Experimental results

C20H28S4 (P-1, 293.2 K) | measured | unit cell a = 6.513 Å, b = 13.459 Å, c = 6.114 Å
Fe(ReO4)2 (P-3m1, 295 K) | measured | unit cell a = 5.767 Å
C14H24CoN2O15P4 (C2/c, 293 K) | measured | unit cell 9.67 Å³ per atom
VNi2Sn (Fm-3m) | measured | unit cell a = 6.035 Å, 13.74 Å³ per atom
UNiGe (Pnma, polycrystal) | measured | unit cell a = 7 Å, b = 4.233 Å, c = 7.197 Å
C14H18N2S6 (P-1, 100 K) | measured | unit cell a = 4.437 Å, b = 7.095 Å, c = 14.093 Å
Sr0.6Na0.2La0.2TiO3 (I4/mcm) | measured | unit cell a = 5.507 Å, c = 7.802 Å
KCa2Nb3O10 (P21/m) | measured | unit cell 13.85 Å³ per atom